composition, source, magnetic order
Ge4U5 (P63/mcm), experimental, none
"MnAl2O4 (Fd-3m, spinel)", experimental, antiferromagnetic
"CeRuSi2 (P21/m, of the Ce moments, down to 4.2 K, by magnetisation and muon spectroscopy, on a polycrystal, for Ce)", experimental, ferromagnetic
"MnB (Pnma, ceramic, orthorhombic FeB-type)", experimental, ferromagnetic
"UHg2 (P6/mmm, by magnetic susceptibility)", experimental, antiferromagnetic
UGa5Co (P4/mmm), experimental, none
"VPt3 (Pm-3m, at 4.2 K, by magnetisation measurements)", experimental, ferromagnetic
"ErGa2Ni (Cmcm, of the Er moments, by magnetisation, on a polycrystal, at low temperature, for Er)", experimental, ferromagnetic
"KMnP (P4/nmm, in a pattern that doubles the cell along c, by neutron diffraction)", experimental, antiferromagnetic
Ba3CaIr2O9 (C2/c), experimental, none
"Dy3Cu4Ge4 (Immm, by neutron diffraction, on a powder)", experimental, antiferromagnetic
"Be13Eu (Fm-3c, down to 2 K, by magnetic susceptibility and heat capacity, on a single crystal)", experimental, none
"CeAgSb2 (P4/nmm, tetragonal)", experimental, ferromagnetic
"SmTe3 (Cmcm, from magnetic susceptibility and heat capacity, on a single crystal)", experimental, antiferromagnetic
"Bi2Fe4O9 (Pbam, orthorhombic Pbam)", experimental, antiferromagnetic
CeIrIn5 (P4/mmm), experimental, none